Consider MgDy₂S₄, which has a band gap of 2.38 eV. LaMg is a metallic conductor, and has no band gap. LiMgVO₄ is a wide-gap material with a band gap of around 3.43 eV. The band gap of Mg₁₀Ir₁₉B₁₆ is 0 eV, as it is metallic. The conduction band of CsMg0.25W1.75O6 lies 3.5 eV above its valence band. What is the band gap of Mg₃Pb₃TeP₂O₁₄? It is approximately 4.96 eV.